Take the forbidden gap of PbGd2Te4 to be approximately 0.46 eV. The valence and conduction bands of zinc telluride are separated by 2.26 eV. EuGa2Te4 possesses a forbidden gap of 1.1 eV. YCuTe2's forbidden gap is 0.6 eV.